Values from experiment

formula	saturation moment per atom (experimental) [μB]
Eu0.95Fe4Sb12 (Im-3, 5 K)	0.2832
TbCo10Mo2 (I4/mmm, 4.2 K)	0.007692
Fe0.5Pd0.5 (Fm-3m)	1.586
Na3Fe(PO4)2 (C2/c, powder, 1.4 K)	0.375
Sr0.92Ba0.08RuO3 (Pnma, 16 nm)	0.334
EuTiO3 (I4/mcm, powder, perovskite, slightly tetragonal at low temperature)	1.346
MnAl2Fe (Pm-3m, 2 K)	0.44
GdMn2SiGe (I4/mmm, tetragonal ThCr2Si2-type, 5 K)	0.98
Fe0.6Ni0.4 (Fm-3m)	1.8
Cd0.8Cu0.2Cr2S4 (Fd-3m)	0.6814
Co2MnGe (Fm-3m, L21 Heusler, 5 K)	1.246
Co1.9MnGa1.1 (F-43m, 5 K)	0.8875
DyOBr (P4/nmm, tetragonal layered, DyOCl-type, 2 K)	3.067
MnAs (P63/mmc, polycrystal, 2 K)	1.8
CeAgAs2 (Pbcm, orthorhombic ordered variant of HfCuSi2 type, 2 K)	0.3
GdCo5 (P6/mmm, CaCu5 type hexagonal, 4 K)	0.29